Band-gap energy
- Mn0.5Cd0.5S: 2.24 eV
- SnS2: 2.2 eV
- Cu0.645Ga0.615Ge0.38S2: 2.28 eV
- HgTlS2: 1.28 eV